Rb2Te possesses a band gap of 3.3 eV. VAl(TeO4)2 (E_g = 2.9 eV) is a semiconductor. CsZnHoTe3 has a wider band gap (2.12 eV) than BiCuTeO (0.4 eV). GdTe is a metal (E_g = 0 eV). Take the band gap of AuIn5Te8 to be approximately 0.77 eV.